Some typical values of the band-gap energy are 0 eV for URuGa, 0 eV for Ru2Zr, 0 eV for B4LuRu4, 0.25 eV for ruthenium ditelluride, 0.1 eV for CeRu4As12 and 1.38 eV for RuS1.96.